Some typical values of the band gap are 2.3 eV for Rb6(PS5)(P2S10) and 1.73 eV for Hf3SeS5.